Some typical values of the band-gap energy are 2.5 eV for Li2CdGeSe4, 0.9 eV for GeP, 2.29 eV for Pb2GeS4, 0 eV for Zr5Ge3, 2.23 eV for RbBiGeS4, 0.86 eV for Ge0.8Si0.2, 1.28 eV for Tl2HgGeSe4, 2.15 eV for Cu0.88Ga0.815Ge0.17S2, 0 eV for Ca3Ge13Rh4 and 0.71 eV for Si0.068Ge0.916Sn0.016.